KSb is characterized by a bandgap of 0.9 eV. The valence and conduction bands of KHgSbSe3 are separated by around 1.85 eV. KBi3S5 is a semiconductor whose bandgap is approximately 1.26 eV. With a bandgap of 0.95 eV, KMnCuTe2 is a semiconductor. How wide is the bandgap in K2V3O8? It's 0.5 eV. What is the bandgap of KP15? It is approximately 1.8 eV.